Values from experiment

BaCo1.86Ir0.14As2 (I4/mmm, 295 K) by measurement -> unit cell a = 3.959 Å, c = 12.656 Å
LaCo2Ge2 (I4/mmm, powder) by measurement -> unit cell a = 4.11 Å, c = 10.26 Å